| Compound | Eg (eV) |
|---|---|
| Cd2P3Cl | 1.87 |
| CdO | 0.84 |
| CsCdGdSe3 | 2.6 |
| Li2CdSnSe4 | 2.2 |
| CdTl2Se4 | 0.84 |
| Cd0.45Mg0.55Se | 2.82 |
| ZnCd2Se3 | 1.99 |
| CdGeAs2 | 0.53 |
| CsCdCeSe3 | 2.4 |
| CeNi2 | 0 |